Table 7. Forbidden gap of some solids
Material	Eg (eV)
Na₆ZnSe₄	3.0
BaZn₂As₂	0.23
zinc molybdenum oxide (ZnMoO₄)	3.22
Zn₂BHO₄	5.33
zinc (Zn)	0
Cu₅Zn₈	0